For As3Pd5, the bandgap is zero. It takes 1.51 eV to lift an electron across the bandgap of LiZnAs. IrAsSb is characterized by a bandgap of 0.4 eV. Ca4Al2O6Fe2As2 is a metallic conductor, and has no bandgap. CaCsFe4As4 is a metal ($E_g$ = 0 eV). SrCr2As2 is a metal ($E_g$ = 0 eV).